Another example is Cs3Bi0.4Sb1.6Br9, with a gap of 2.47 eV. The accepted value for the gap of Cs2Sn0.25Ti0.75Br6 is approximately 1.81 eV. The valence and conduction bands of Cs2SnI3.18Br2.82 are separated by about 1.52 eV. Cs4PbBr6 is a wide-gap material whose gap is 3.9 eV. Take the gap of Mo6S3Br6 to be 1.64 eV. CdBr2 is known to have a gap of 4.5 eV.